By experiment, one obtains for HoMn6Sn6 (P6/mmm, for Ho) an ordered moment of 8.43 μB.

By experiment, one obtains for ErV6Sn6 (P6/mmm, for Er, 0.05 K) an ordered moment of 6.1 μB.